It takes 3.52 eV to lift an electron across the bandgap of Sr2TiO4. What is the bandgap of CuGaSnSe4? It is 1.42 eV. The conduction band of Sn2SbSe2I3 lies around 1.22 eV above its valence band. Cu3LiSn2O6 possesses a bandgap of about 2.2 eV.